Some typical values of the bandgap are 1.46 eV for BaCd2P2, 0 eV for Nb3P, 2.45 eV for AlP and 2.63 eV for AgHgPS4.